For boron monosulfide, the band gap is 3.1 eV. What is the band gap of Mn₃B₄? It has none, as it is a metal. B₆Si is characterized by a band gap of about 0.5 eV. What is the band gap of YNiBC? It has none, as it is a metal. The band gap of V₃B₂ is 0 eV, as it is metallic. (K₃I)SmB₁₂(GaS₄)₃ exhibits a band gap of 2.35 eV. BMo₂ is a metal (E_g = 0 eV). The band gap is 3.18 eV in LaBS₃, against 1.82 eV in boron monoarsenide (BAs). Consider KSr₄B₃O₉, which has a band gap of approximately 3.91 eV.